The valence and conduction bands of Cs₃Bi₂Cl₉ are separated by about 3.28 eV.

The energy gap of LaBi₂ClO₄ (2.79 eV) is narrower than that of CsCdCl₃ (4.75 eV).

Ba0.999Eu0.001ClI exhibits an energy gap of about 6.26 eV.

With an energy gap of approximately 2.7 eV, Cd₃PCl₃ is a semiconductor.

The valence and conduction bands of RbZn₂BO₃Cl₂ are separated by 6.26 eV.